The accepted value for the bandgap of PbSnS2 is around 1.05 eV.

What is the bandgap of Pu3S4? It is 0.5 eV.

Zinc sulfide (E_g = 3.67 eV) is a wide-gap material.

Consider LaS1.86Se0.14, which has a bandgap of about 2.5 eV.